Take the band gap of Li2O to be about 8.0 eV.

What is the band gap of Li2GeTeO6? It is approximately 4.65 eV.

Li2PdO3's band gap is approximately 2.29 eV.

Li2In2GeS6's band gap is 3.45 eV.